Tc3W2
Band gap: 0 eV

barium calcium tungstate (Ba2CaWO6)
Band gap: 3.6 eV